| Compound | Forbidden gap (eV) |
|---|---|
| Ba2La2Zn(WO6)2 | 3.75 |
| CsZr0.5W1.5O6 | 3.5 |
| LaPO4 | 8.7 |
| Bi2ZnOB2O6 | 3.03 |
| CsOs2O6 | 0 |
| LaTaON2 | 2.0 |
| Gd4Ti(SeO)4 | 0.38 |
| Lu3Al5O12 | 7.0 |
| RbBe2BO3F2 | 8.18 |
| Pb0.67La0.22TiO3 | 3.26 |